Table 2. Gap of some solids
Material	$E_g$ (eV)
Bi₄Cl₃IO₄	2.24
SrSn(PO₄)₂	3.76
Ba₂Mn₂Sb₂O	0.59
BiB₂O₄(OH)	4.28
La₃Ir₃O₁₁	0.06
K₃GeS₃(OH)(H₂O)	3.7
ytterbium manganite (YbMnO₃)	1.35
copper(I) ferrite	1.5
Cd₂Re₂O₇	0
Mg₃(VO₄)₂	3.85